Table 4. Energy gap of some solids
Material	$E_g$ (eV)
La₂Rh₃Si₅	0
YPd₂Si₂	0
W₅SiB₂	0
LaRu₃Si₂	0
BaGa₂SiS₆	3.75
ZnSiAs₂	1.7
CdSiP₂	2.2
IrLaSi₂	0
LaRhSi	0
Li₂In₂SiSe₆	2.54